CuIn5Te8
Band gap: 0.94 eV

CuAlTe2
Band gap: 2.06 eV